ThSeO
Forbidden gap: 1.65 eV

Fe3Se4
Forbidden gap: 0 eV

Gd4O4Se3
Forbidden gap: 1.46 eV

SrGeOSe2
Forbidden gap: 3.16 eV

Cu2EuGeSe4
Forbidden gap: 1.74 eV

Li2BaGeSe4
Forbidden gap: 2.4 eV